CuAl has an energy gap of 0 eV. It is a metal.

The valence and conduction bands of C₁₆H₂₄Cl₄CuN₂ are separated by approximately 2.53 eV.

YCu₂ is a metal ($E_g$ = 0 eV).

CuSnCrS₄ possesses an energy gap of approximately 0.9 eV.